Reported measurements

| formula | value [K/GPa], experimental |
|---|---|
| ZnAu (Pm-3m): Slope dT_M/dp of the martensitic transition temperature of equiatomic AuZn (cubic B2 to rhombohedral on cooling, T_M = 64 K at ambient pressure) with applied pressure, in the linear low-pressure regime of data taken up to nearly 3 GPa; negative means pressure lowers T_M and stabilises the B2 phase (uncertainty 0.2 K/GPa) | -11.7 |